formula	unit cell (experimental)
NbH12N3O4F4 (P21/c, 133 K)	8.74 Å³ per atom
KGdTe2 (R-3m)	c = 24.433 Å